{"formula": "GaP (P63mc, nanostructure): Lower bound on the In fraction x in wurtzite InxGa1-xP at which the gap changes, with rising x, from pseudo-direct (Γ8c-Γ9v) to direct (Γ7c-Γ9v); the crossover lies between x = 0.28 and 0.41, each ± 0.04", "source": "measured", "value [In fraction x]": 0.28}